Table 3. Bandgap of some solids
Material	E_g (eV)
CdTl2SnSe4	1.39
thallium monosulfide (TlS)	0.9
TlBiP2Se6	1.23
Tl2SnS3	1.44
TlPb2Br3I2	2.53
Cs2Tl2Cl6	2.5